Table 8. Band gap of some solids
Material	$E_g$ (eV)
GST	0.5
Si0.096Ge0.882Sn0.022	0.74